Ce2CoIn8 has no gap: it is a metal.

Take the gap of AgInS2 (chalcopyrite) to be about 1.9 eV.

Ga0.8In1.2Se3 exhibits a gap of 2.19 eV.

CsInSnS4 is a semiconductor whose gap is about 2.92 eV.